Q: What magnetic order has been measured for Eu2O3 (Ia-3)?
A: none.

Q: What magnetic order has been measured for USbTe (P4/nmm, tetragonal P4/nmm)?
A: ferromagnetic.